Reported measurements

As measured, SbI5F6 (P-1) is found to have a unit cell of 27.7 Å³ per atom.
As measured, Cs4PbO4 (P21/c) is found to have a unit cell of 26.6 Å³ per atom.
As measured, La3Nb2N6 (I4/mmm, 155 K) is found to have a unit cell of a = 4.07 Å, c = 20.15 Å, 15.2 Å³ per atom.
As measured, RbFeGeO4 (Ima2, 301 K) is found to have a unit cell of a = 8.91 Å, b = 9.31 Å, c = 5.63 Å.
As measured, C20H12Br4Cl4Cu2F4N4 (C2/m, 170 K) is found to have a unit cell of a = 14.95 Å, b = 15.23 Å, c = 6.74 Å.
Rh3Tl2S2 (R-3m, 293 K) was studied experimentally, and its unit cell equals c = 13.95 Å.
As measured, TiC0.961 (Fm-3m) is found to have a unit cell of a = 4.33 Å.